| Compound | Band gap (eV) |
|---|---|
| Ba3(VO4)2 | 3.8 |
| Er2Ti2S2O5 | 1.94 |
| barium metaniobate | 3.77 |
| LuRhO3 | 2.2 |